It takes approximately 0.71 eV to lift an electron across the forbidden gap of CuInSnSe4.

GaCuO2 (Pna21) and Sr2GaO3CuSe have forbidden gaps of 1.47 and 1.86 eV, respectively.

Cu2GeS1.8Se1.2 is known to have a forbidden gap of around 1.43 eV.